What is the band gap of KC6? It has none, as it is a metal.

Consider CsPbCO3F, which has a band gap of 4.15 eV.

What is the band gap of Nb2CS2? It has none, as it is a metal.

ErNi2B2C is a metal (E_g = 0 eV).